Experimental results

Measurements on Tm3Cu4Ge4 (Immm, from the heat capacity, on a polycrystal) yield a Néel temperature of 2.7 K.
Measurements on TaMnP (Pnma, by electrical resistivity, the higher of two crystals, the other at 225 K) yield a Néel temperature of 242 K.